Values from experiment

Measurements on Na4H2RuN6O13 (C2/c, 293 K) yield a unit cell of 11.95 Å³ per atom.

Measurements on YRu4P12 (Im-3) yield a unit cell of a = 8.03 Å.

Measurements on V (Im-3m, polycrystal) yield a unit cell of a = 3.032 Å.

By experiment, one obtains for CeIn4Au2 (Pnma, 293 K) a unit cell of a = 18.514 Å, b = 4.662 Å, c = 7.389 Å, 22.78 Å³ per atom.

Measurements on Zn3(PO4)2 (C2/c) yield a unit cell of a = 8.14 Å, b = 5.63 Å, c = 15.04 Å.

Measurements on Sm3Sb4Pt7 (C2/m) yield a unit cell of 20.12 Å³ per atom.

By experiment, one obtains for CoRuFeSi (F-43m) a unit cell of a = 5.77 Å.

By experiment, one obtains for U2Fe3Ge (P63/mmc) a unit cell of a = 5.187 Å, c = 7.85 Å.

By experiment, one obtains for YbSnRh (P-62m) a unit cell of a = 7.532 Å, c = 3.665 Å, 20.01 Å³ per atom.

By experiment, one obtains for C4H6O5N6 (P21, 173 K) a unit cell of 10.02 Å³ per atom.

Measurements on LaErS3 (Pnma, 193 K) yield a unit cell of a = 16.51 Å, b = 3.996 Å, c = 21.26 Å.

By experiment, one obtains for CsErZnSe3 (Cmcm, 153 K) a unit cell of a = 4.117 Å, b = 15.816 Å, c = 10.857 Å, 29.45 Å³ per atom.

By experiment, one obtains for KCd(NO2)3 (R3, powder, 295 K) a unit cell of a = 7.589 Å.

By experiment, one obtains for NdAlGe (I41md, powder, tetragonal LaPtSi type, 20 K) a unit cell of a = 4.226 Å, c = 14.604 Å.

Measurements on KNaZnO2 (P21/c) yield a unit cell of 15.13 Å³ per atom.

Measurements on Ba2MgOsO6 (Fm-3m, powder, 295 K) yield a unit cell of a = 8.076 Å.

Measurements on C6H18Br4P2Si (P21/c, 100 K) yield a unit cell of a = 14.408 Å, b = 8.465 Å, c = 13.448 Å.

By experiment, one obtains for BaNi2As1.94P0.06 (I4/mmm, 295 K) a unit cell of a = 4.136 Å, c = 11.647 Å.

By experiment, one obtains for KCN (Pmmn, powder, 5 K) a unit cell of b = 6.083 Å.

By experiment, one obtains for Zr2Fe (Fd-3m) a unit cell of a = 12.14 Å, 18.64 Å³ per atom.

Measurements on NaCN (Pmmn) yield a unit cell of b = 5.45 Å.

Measurements on Ag2In2GeS6 (Cc, 293 K) yield a unit cell of c = 12.204 Å.

By experiment, one obtains for GeH9C2NO (Pnma, 153 K) a unit cell of a = 8.128 Å, b = 9.704 Å, c = 7.072 Å, 9.96 Å³ per atom.

Measurements on PH7N2O3 (P21/c, 173 K) yield a unit cell of 8.53 Å³ per atom.